Some typical values of the gap are 2.35 eV for BiSbYO4Cl, 2.37 eV for rubidium tetrachloroaurate(III), 4.79 eV for potassium lead chloride, 3.66 eV for Nd3WO6Cl3, 2.0 eV for Sr2Cu(ClO)2 and 3.5 eV for Hg2Cl2.